Experiments find that YAl3(BO3)4 (R32, vacuum-ultraviolet transmission cutoff) has an optical gap of 7.29 eV.
Experiment gives Zn0.97Al0.03O (P63mc, doped, wurtzite, optical transmittance) an optical gap of 3.7 eV.
Experiment gives SrCu2O2 (I41/amd, at an unstated temperature, by spectroscopic ellipsometry, on a polycrystal) an optical gap of 3.34 eV.
Experiment gives CrPS4 (C2/m, optical absorption edge) an optical gap of 1.4 eV.
Experiment gives LiTaO3 (R3c, near-stoichiometric ferroelectric LiTaO3, UV-visible-NIR absorption) an optical gap of 4.7 eV.
Experiments find that Li2O2 (P63/mmc, powder, UV/Vis diffuse reflectance (Kubelka-Munk), 295 K) has an optical gap of 3.0 eV.
Experiment gives YMnO3 (P63cm, powder, absorption edge) an optical gap of 1.35 eV.
Experiments find that CsSnCl3 (Pm-3m, at room temperature, by diffuse reflectance, on a powder) has an optical gap of 2.83 eV.
Experiment gives KGdS2 (R-3m, at room temperature, from photoluminescence excitation spectra, on an Eu-doped single crystal) an optical gap of 3.76 eV.
Experiments find that C3H7NO2S (P212121, powder, UV transmission in KBr pellet) has an optical gap of 4.68 eV.
Experiments find that Ca3GeO (Imma, from a Tauc plot for a direct gap, at room temperature, by diffuse reflectance, on a pressed powder) has an optical gap of 0.8 eV.
Experiments find that Gd1.9Tb0.1O2S (P-3m1, doped, hexagonal, UV-vis diffuse reflectance) has an optical gap of 4.05 eV.
Experiments find that AgRhO2 (R-3m, the onset of absorption, at an unstated temperature, by diffuse reflectance, on a powder in KBr) has an optical gap of 1.7 eV.
Experiment gives CdSnO3 (Pnma, at an unstated temperature) an optical gap of 3.0 eV.
Experiments find that Sn0.926B0.074O2 (P42/mnm, film, transmittance) has an optical gap of 3.85 eV.
Experiment gives RbPb2Br5 (I4/mcm, powder, tetragonal layered, optical absorption spectroscopy) an optical gap of 3.51 eV.